LaRh2As2
Gap: 0 eV

Ga0.877In0.123As0.112Sb0.888
Gap: 0.58 eV

BaCsFe4As4
Gap: 0 eV

LaIrAs
Gap: 0 eV